Table 4. Energy gap of some solids
Material	E_g (eV)
PrNi5	0
NiS	0.15
LaNiAl	0
Ni3Sn4	0